Values from experiment

Experiments find that Fe3O4 (Fd-3m) has a unit cell of a = 8.394 Å, 10.56 Å³ per atom.
Experiments find that H2C2N (Pna21, 225 K) has a unit cell of a = 11.664 Å, b = 9.479 Å, c = 3.775 Å, 10.43 Å³ per atom.
Experiment gives OsC4O4 (P21/c) a unit cell of 15.84 Å³ per atom.
Experiments find that Na2LiBe2F7 (P-421m) has a unit cell of a = 7.593 Å, c = 4.841 Å, 11.63 Å³ per atom.
Experiment gives ErH9C4N2O8 (Pca21, 180 K) a unit cell of a = 18.18 Å, b = 6.563 Å, c = 7.557 Å, 9.39 Å³ per atom.
Experiment gives Zn2PtO4 (Fd-3m) a unit cell of a = 8.549 Å.
Experiment gives Mn3Fe2Si3 (P63/mcm, hexagonal Mn5Si3-type, 300 K) a unit cell of a = 6.853 Å, c = 4.756 Å.
Experiments find that Tl2CrO4 (Pnma) has a unit cell of a = 7.91 Å, b = 5.91 Å, c = 10.727 Å, 17.91 Å³ per atom.
Experiment gives Ni0.376Au0.624 (Fm-3m, nanostructure) a unit cell of a = 3.89 Å.
Experiment gives K3ErV2O8 (P-3m1, 293 K) a unit cell of a = 5.88 Å, c = 7.604 Å.
Experiment gives Co2SiO4 (Pnma, powder) a unit cell of b = 6.008 Å.
Experiment gives Sn0.94Fe0.06O2 (P42/mnm) a unit cell of a = 4.75 Å, c = 3.19 Å.
Experiments find that BaSn0.3Sc0.7O2.65 (Pm-3m) has a unit cell of a = 4.143 Å.
Experiments find that MoS2 (R3m) has a unit cell of a = 3.16 Å, c = 18.33 Å, 17.61 Å³ per atom.
Experiment gives LiAlO2 (I41/amd, powder) a unit cell of a = 3.887 Å, c = 8.3 Å.
Experiments find that Li4AlNi3O8 (R-3m) has a unit cell of a = 2.86 Å, c = 14.24 Å.
Experiment gives ZnWO4 (P2/c, powder, monoclinic wolframite) a unit cell of a = 4.684 Å, b = 5.71 Å, c = 4.922 Å.
Experiment gives PbGeTeO6 (P312, powder) a unit cell of a = 5.089 Å, c = 5.449 Å.
Experiment gives YNi2 (Fd-3m) a unit cell of a = 7.12 Å, 15.04 Å³ per atom.
Experiments find that MnPH6NO5 (Pmn21, 2 K) has a unit cell of a = 5.717 Å, b = 8.831 Å, c = 4.877 Å, 8.80 Å³ per atom.
Experiments find that LiTiS2 (R-3m, 3-layer polytype, powder) has a unit cell of a = 3.53 Å, c = 18.075 Å.
Experiment gives ZnTeH10C3N2 (Pbcm, 293 K) a unit cell of a = 9.997 Å, b = 6.997 Å, c = 10.332 Å, 10.63 Å³ per atom.
Experiment gives Cs2S (Pnma) a unit cell of a = 8.571 Å, b = 5.383 Å, c = 10.385 Å, 39.93 Å³ per atom.
Experiments find that CdS (P63mc, powder, hexagonal wurtzite) has a unit cell of a = 4.134 Å.